Some typical values of the band gap are 4.83 eV for RbPb2Cl5, 4.54 eV for RbNdTa2O7, 1.95 eV for RbPAuSe3, 3.62 eV for RbPb2Cl2Br3, 6.26 eV for RbZn2BO3Cl2 and 3.3 eV for Rb2Te.